SrCu2As2 is a metal (Eg = 0 eV).

Cu2.06Zn1.02Ge0.57Si0.41Se4 (Eg = 1.54 eV) is a semiconductor.